Reported measurements

Task: give the experimental result for Sr2YbTaO6 (P21/c, powder, 295 K).
Answer: unit cell a = 5.79 Å, b = 5.82 Å

Task: give the experimental result for SmPtZn (Pnma, powder, orthorhombic TiNiSi-type).
Answer: unit cell a = 7.01 Å, b = 4.22 Å, c = 8.11 Å

Q: What unit cell has been measured for YRh3C0.444 (Pm-3m)?
A: a = 4.09 Å.

Q: What unit cell has been measured for ZrS3 (P21/m, powder)?
A: a = 5.13 Å, b = 3.64 Å, c = 9 Å.

Task: give the experimental result for Ca2CoTeO6 (P21/c, powder, 295 K).
Answer: unit cell a = 5.46 Å

Task: give the experimental result for Pr5Ni6In11 (Cmmm).
Answer: unit cell a = 14.58 Å, b = 14.58 Å, c = 4.4 Å

Task: give the experimental result for LaSeF (P4/nmm, powder).
Answer: unit cell a = 4.14 Å, c = 7.13 Å

Task: give the experimental result for CeSi1.5Ge0.5 (I41/amd).
Answer: unit cell a = 4.21 Å, c = 13.86 Å